Another example is C3H7NO2S, with a forbidden gap of 4.68 eV. Another example is C18H42Bi2I9N3, with a forbidden gap of 2.02 eV.